Table 5. Gap of some solids
Material	$E_g$ (eV)
NdGaO3	3.8
Nd2S3	2.65
Nd4Se3O4	1.87
Nd2SO2	4.28
Nd2O3	4.6
NdTe2	0.48